Laboratory data

Rb2CdO2 (Pbcn) | lab-measured | unit cell b = 6.291 Å
NiS1.53Se0.47 (Pa-3, 12 K) | lab-measured | unit cell a = 5.729 Å
La2In (P63/mmc, powder) | lab-measured | unit cell a = 5.636 Å, c = 7.065 Å
ThTi2O6 (C2/c) | lab-measured | unit cell 12.07 Å³ per atom